The band gap in K7NbAs4 amounts to 1.8 eV. NbCl5 has a band gap of about 2.7 eV. For Zr0.75Nb0.25B2, the band gap is zero. The band gap of CaNbO2N is 2.0 eV. What is the band gap of Nb3B2? It has none, as it is a metal. Ba2YNbO6 ($E_g$ = 3.8 eV) is a wide-gap material. What is the band gap of Nb3S4? It has none, as it is a metal. NbRh is a metal ($E_g$ = 0 eV). The band gap in Bi2GaNbO7 amounts to 2.75 eV. For NbBe2, the band gap is zero.